CaNi₃ is a metallic conductor, and has no energy gap.

CaMgSi is a narrow-gap material with an energy gap of 0.26 eV.

Ca is a metal (E_g = 0 eV).

Ca₂PbO₄ is known to have an energy gap of 2.94 eV.